Band gap
- Pb2Ti4O9F2: 3.0 eV
- Pb7S2Br10: 2.0 eV